The energy gap is 2.43 eV for cadmium gallium selenide, 2.32 eV for Ag2CdGeS4, 2.96 eV for Pb0.1Cd0.9I2, 1.64 eV for Cd0.95Be0.05Te, 2.05 eV for SrCdSnS4, 1.8 eV for cadmium germanium phosphide (CdGeP2), 3.8 eV for Sr2CdTeO6, 1.77 eV for Cd4GeSe6, 5.35 eV for RbCdCO3F and 1.57 eV for Cd0.9Zn0.1Te.